IrNb is metallic, so its band gap is 0 eV. The band gap of Ir3Y is 0 eV, as it is metallic. Zr3Ir is a metallic conductor, and has no band gap. For IrSiZr, the band gap is zero. Take the band gap of SrIr4In2Ge4 to be 0.25 eV. TiIrSb exhibits a band gap of about 2.4 eV.